Table 6. Gap of some solids
Material	$E_g$ (eV)
Sr₂GeGa₂S₆O	3.15
GaSe0.7Te0.3	1.79
AgGaSnSe₄	1.7
GaP	2.26
GaN	3.4
FeGa2.724Al0.276	0.42